Niobium diarsenide (NbAs₂) is a metal, with no band gap.

Gallium(III) arsenide (GaAs) is characterized by a band gap of 1.42 eV.

For cadmium diarsenide, the band gap is approximately 1.0 eV.

Iron arsenide is a metal, with no band gap.